| Compound | E_g (eV) |
|---|---|
| SrHgSnS4 | 2.72 |
| SrNi5As3 | 0 |
| strontium titanate (SrTiO3) | 3.2 |
| Sr3SiO | 0.84 |
| Pb0.4Ca0.3Sr0.3MoO4 | 3.4 |
| SrCu2O2 | 3.3 |
| strontium pyroniobate (Sr2Nb2O7) | 3.9 |
| strontium chloride | 7.5 |
| strontium hafnium oxide (SrHfO3) | 6.1 |
| Sr3Ir4Sn13 | 0 |